## ErCrO4 (I41/amd)
Measured results
unit cell: a = 7.062 Å, c = 6.201 Å, 12.89 Å³ per atom

## GaTaO4 (P2/c, powder)
Measured results
unit cell: a = 4.594 Å, b = 5.572 Å, c = 4.968 Å

## Ce3SnN (Pm-3m, powder)
Measured results
unit cell: a = 5.011 Å

## ZrCoSb (F-43m, powder, 300 K)
Measured results
unit cell: a = 6.074 Å

## TaN (Fm-3m, film)
Measured results
unit cell: a = 4.356 Å

## C2H2N3SF5 (P21/c, 90 K)
Measured results
unit cell: 11.42 Å³ per atom

## W0.98Zn0.02O3 (P21/c, nanostructure)
Measured results
unit cell: a = 7.29 Å, b = 7.47 Å

## ZrMnNi (P63/mmc)
Measured results
unit cell: a = 4.992 Å, c = 8.146 Å

## N2H14ZnC4O6Cl2 (C2/c, 293 K)
Measured results
unit cell: 9.82 Å³ per atom

## Zr2SnC (P63/mmc, powder)
Measured results
unit cell: a = 3.358 Å

## C3H7O2N11 (Cc, 296 K)
Measured results
unit cell: 9.58 Å³ per atom

## BaY2CuO5 (Pnma)
Measured results
unit cell: a = 12.188 Å, b = 5.662 Å, c = 7.132 Å, 13.67 Å³ per atom